The bandgap is 0 eV for V0.3333TiS2, 2.13 eV for BaV2SeO8, 0 eV for HfV2Ga4, 2.62 eV for TbV2BiO8, 1.75 eV for Mn2V2O7 and 2.25 eV for PbVO3Cl.